Another example is As0.7P0.3, with a bandgap of 0.28 eV. La6Ni6P17 is metallic, so its bandgap is 0 eV. It takes approximately 1.29 eV to lift an electron across the bandgap of SrCd2P2. EuNi2P2 is a metal, with no bandgap. For AgZnPS4, the bandgap is 2.76 eV. What is the bandgap of Ni3P? It has none, as it is a metal.